Measured properties

## Ni2GeO4 (Fd-3m, 7 K): Ordered moment per Ni at 7 K in the k = (1/2,1/2,1/2) antiferromagnet, the same on kagome and triangular sites, fitted with all spins lying in the (111) plane (the arrangement that polarized neutrons favour)
Experimental results
value: 1.8 muB

## CuGeO3 (Pmma): Field-saturated moment per formula unit of the Cu spins freed when 0.3% of Ge is replaced by Si (first plateau of M(H) in the otherwise non-magnetic spin-Peierls phase)
Experimental results
value: 0.0077 muB

## SrCuO2 (P4/mmm, polycrystal): Paramagnetic effective moment per Gd ion (Curie-Weiss fit above 43 K, not an ordered or saturation moment) in infinite-layer SrCuO2 with 10% of the Sr replaced by Gd; the Gd moments stay paramagnetic down to 1.8 K
Experimental results
value: 8.2 muB

## Cr (Im-3m): R.m.s. ordered spin-density-wave moment per Cr atom at 6.7 GPa and below 8 K, reduced from about 0.4 muB at ambient pressure; obtained from the fourth root of the charge-density-wave X-ray intensity relative to ambient pressure
Experimental results
value: 0.12 muB

## Co23B6 (Fm-3m, powder, 6 K): Mean ordered moment at 6 K on the 8c site (1/4,1/4,1/4; occupied 80% by Mn and 20% by Co) in Mn-substituted Co23B6, nominal Mn3Co20B6; positive means parallel to the net magnetisation
Experimental results
value: 2.22 muB

## Mn2AlB2 (Cmmm, powder, 1.6 K): Ordered moment per Mn atom at 1.6 K in the antiferromagnetic state, with propagation vector (0,0,1/2): spins alternate along the short c axis and point along a or b
Experimental results
value: 0.71 muB

## Ni3TeO6 (R3, powder): Ordered moment per Ni atom at about 3 K in the collinear antiferromagnetic ground state (ferromagnetic ab planes stacked antiferromagnetically along c, cell doubled along c, moments along c), refined as equal on the three Ni sites
Experimental results
value: 2.03 muB

## Sr2RuO4 (I4/mmm): Approximate amplitude of the ordered moment per Ru/Fe site (along c, not the Fe atom's own moment) in the commensurate antiferromagnetic spin-density wave, wave vector (0.25 0.25 0), of Sr2RuO4 with 5% of the Ru replaced by Fe
Experimental results
value: 0.4 muB